[lab-measured] TiAl (P4/mmm, polycrystal): Share of the V dopant atoms that sit on Ti sites in L1₀ γ-TiAl holding 2.26 at.% V (48.9 at.% Ti, 48.8 at.% Al), annealed at 1473 K; uncertainty ±2.7, and the other 53.4% sit on Al sites, so V divides about equally between the two sublattices: value = 46.624 % of V atoms